Table 8. Bandgap of some solids
Material	Eg (eV)
SbF3	4.3
Ba2SnS3F2	3.21